The valence and conduction bands of Ba2CoWO6 are separated by 2.46 eV. The band gap of Co is 0 eV, as it is metallic. What is the band gap of UCo2? It has none, as it is a metal. Li2CoSnS4 possesses a band gap of 2.42 eV. Co2O3 is a semiconductor with a band gap of 1.8 eV. YCoC is a metal, with no band gap.